AgBi(PSe₃)₂ possesses an energy gap of 1.4 eV. SrZnSiSe₄ possesses an energy gap of around 1.93 eV.